Cd(SbO3)2's band gap is approximately 3.48 eV. CdGeP2's band gap is approximately 1.8 eV.